Cs2HgSn3S8 is a semiconductor. Its forbidden gap is around 2.72 eV. The forbidden gap of Cu2HgSnS4 (0.9 eV) is narrower than that of CsHgSbSe3 (1.65 eV). For AgHgPS4, the forbidden gap is 2.63 eV. The forbidden gap of Hg3Te2UCl6 is approximately 2.6 eV. The forbidden gap in Hg3Bi2S2Cl8 amounts to about 3.26 eV.